Zr2SC has a band gap of 0 eV. It is a metal. The band gap of LaS is 0 eV, as it is metallic. How wide is the band gap in CrAg(PS3)2? It's 1.32 eV. The valence and conduction bands of CaFeOS are separated by 1.43 eV. For Tl3AsS4, $E_g$ = 1.8 eV. PbS3Ta is a metal, with no band gap.